What is the band gap of IrOs₃? It has none, as it is a metal. B₂OsSc has a band gap of 0 eV. It is a metal. Ca₂Os₂O₇'s band gap is 0.24 eV. What is the band gap of OsW₂? It has none, as it is a metal. With a band gap of about 1.3 eV, OsAsS is a semiconductor. The conduction band of Sr₂ZnSn₂OS₆ lies approximately 3.52 eV above its valence band. The valence and conduction bands of Bi₂O₂(OH)(NO₃) are separated by 3.24 eV. VO₂ is known to have a band gap of 0.65 eV. Bi0.5Y0.5VO4's band gap is about 2.7 eV. Another example is Sr₅Nb₄O₁₅, with a band gap of 4.04 eV.